MnF2 has a bandgap of 9.0 eV.

AgF2 exhibits a bandgap of 2.2 eV.

The bandgap of Sr3Ti2O5F4 is about 3.51 eV.

ZnF2 is characterized by a bandgap of 7.0 eV.

How wide is the bandgap in KCaF3? It's around 10.86 eV.

Consider C16H22Cl6F2N2Sn, which has a bandgap of 4.24 eV.

For LaS0.254Se0.746F, the bandgap is approximately 2.28 eV.

GaF3 is an insulator with a bandgap of approximately 9.8 eV.

KNiF3 is an insulator. Its bandgap is 6.2 eV.

CsPbCO3F has a 4.15 eV bandgap.